Gap
- potassium triniobate (KNb3O8): 3.7 eV
- K2Ag2Sn2S6: 2.43 eV
- KH3(SeO3)2: 4.88 eV
- KBi3S5: 1.26 eV
- K2Zn3Se4: 3.0 eV
- potassium iodate: 4.02 eV
- potassium bromide: 7.4 eV
- K0.8Fe1.6Se2: 0.5 eV
- KSr4B3O9: 3.91 eV
- K4GeSe4: 2.46 eV